What is the bandgap of magnesium silicon arsenide (MgSiAs2)? It is 1.83 eV.

What is the bandgap of IrLaSi2? It has none, as it is a metal.

Vanadium disilicide (VSi2) has no bandgap: it is a metal.

The conduction band of Ba3SiSe5 lies 2.58 eV above its valence band.

The accepted value for the bandgap of BaYSi4N7 is around 4.9 eV.

Consider Ba3SiO, which has a bandgap of around 0.62 eV.

Er2Fe3Si5 has no bandgap: it is a metal.

ReSi1.75 (Eg = 0.15 eV) is a narrow-gap material.

With a bandgap of about 4.0 eV, Y3Si5N9O is a wide-gap material.

For rhenium monosilicide, the bandgap is zero.